Ce₃Sn has a band gap of 0 eV. It is a metal. The valence and conduction bands of Cu₃NaSn₂O₆ are separated by 2.2 eV.